Co₂MnSi
Forbidden gap: 0 eV

SiBiTe₃
Forbidden gap: 0.25 eV